[measured] LaVO4 (P21/c, powder): Upper bound on the Nb solubility on the V site of monazite LaVO4 sintered at 1250 degC: the lowest nominal Nb fraction tried, x = 0.05 in LaV1-xNbxO4, already separates a tetragonal scheelite second phase (6% of the sample), while x = 0 is single-phase monazite: value = 0.05 Nb fraction of V sites (nominal x)